Ho2S3
Energy gap: 2.58 eV

SrZnSnS4
Energy gap: 2.83 eV

FeC2(SN)2
Energy gap: 3.2 eV

CuPS3
Energy gap: 2.2 eV

Y4S3(Si2O7)
Energy gap: 3.6 eV

Zn0.1Cd0.9Te0.1S0.9
Energy gap: 2.16 eV

CsCuS6
Energy gap: 2.2 eV

BaMnSnS4
Energy gap: 1.9 eV

TlNi2S2
Energy gap: 0 eV

NbS3 (P21/m)
Energy gap: 0.38 eV